Reported measurements

- Mn2Sb (P4/nmm, polycrystal): Temperature of the first-order transition from ferrimagnetic (above) to antiferromagnetic (below) order in zero field, in Mn2Sb with 10% of the Sb replaced by Sn: value (lab-measured) 190 K